Some typical values of the band gap are 3.72 eV for aluminum hydride (AlH3), 0 eV for lithium aluminide (LiAl), 0 eV for NpAl2 and 0 eV for CePd2Al.